BiOBr0.875I0.125 ($E_g$ = 2.0 eV) is a semiconductor.

Consider Rb2TeI6, which has a band gap of around 1.43 eV.

What is the band gap of RbAu(IO3)4? It is around 2.5 eV.

TlI has a band gap of around 2.8 eV.